The band gap is 2.96 eV for MgGa₂Se₄ (I-4), 1.9 eV for magnesium heptaboride, 7.8 eV for magnesia (MgO) and 0 eV for Cd₃Mg.